- LaAlO3 (R-3c): elastic constant C14 (measured) 46 GPa
- LiNbO3 (R3c, trigonal ferroelectric, point group 3m, 298 K): elastic constant C14 (measured) 8.6 GPa
- Ca3TaGa3Si2O14 (P321, 296 K): elastic constant C14 (measured) 0.6 GPa